As3W2 is a metallic conductor, and has no forbidden gap.

BaCo2As2 is a metal, with no forbidden gap.

How wide is the forbidden gap in Eu(ZnAs)2? It's 1.12 eV.

For As2S3, $E_g$ = 2.5 eV.

As0.41P0.59 is a narrow-gap material whose forbidden gap is 0.19 eV.

The forbidden gap in Ga0.832In0.168As0.134Sb0.866 amounts to about 0.56 eV.

FeAsS is a semiconductor whose forbidden gap is about 0.78 eV.

Consider AgAsSe2, which has a forbidden gap of 0.9 eV.

What is the forbidden gap of LaCo2AsN? It has none, as it is a metal.

LaIrAs has no forbidden gap: it is a metal.